| formula | formation enthalpy [kJ/mol], experimental |
|---|---|
| LiCl (Fm-3m, at 298 K) | -408 |
| LiAlO2 (P41212, 298.15 K) | -1190 |
| V3O5 (P2/c, powder, 298.15 K) | -1980 |
| PdS2 (Pbca, 298 K) | -78 |
| PtF4 (Fdd2, at 298 K, by solution calorimetry) | -681 |
| TbClO (P4/nmm, powder) | -982 |
| GaSb (F-43m) | -42 |
| Cu10Zr7 (Aea2) | -209 |
| PbO (P4/nmm, 298 K) | -219 |
| RuSe2 (Pa-3, at 298 K, from decomposition pressures) | -160 |
| Co2VGa (Fm-3m, at 298 K, by direct synthesis calorimetry) | -113 |
| HoBi (Fm-3m, powder, 298 K) | -224 |
| GdH2 (Fm-3m) | -196 |
| MnB2 (P6/mmm, at 298 K, by high-temperature solution calorimetry) | -63 |
| Mg5Pd2 (P63/mmc, Mg5Pd2 intermetallic, 298 K) | -328 |
| Ni3S4 (Fd-3m, 298.15 K) | -301 |
| C2H4N2O2 (P21/c) | -331 |
| MnP (Pnma, powder) | -104 |
| CdCO3 (R-3c, powder, 298.15 K) | -752 |
| MnBi (P63/mmc) | -20 |